Another example is CsCdDySe3, with a bandgap of 2.57 eV. For CdGa2S4, the bandgap is around 3.44 eV. It takes around 3.15 eV to lift an electron across the bandgap of Cd2GeO4. Cs2CdGe3S8 has a bandgap of 3.38 eV. K2Cd(SeO3)2 has a bandgap of around 4.77 eV. It takes approximately 3.76 eV to lift an electron across the bandgap of Li2CdSiS4. Take the bandgap of Zn0.92Cd0.08Se to be approximately 2.61 eV. K2Cd3Te4 exhibits a bandgap of about 2.26 eV. With a bandgap of 2.5 eV, CdDy2S4 is a semiconductor. CdSe0.4Te0.6 is known to have a bandgap of about 1.4 eV.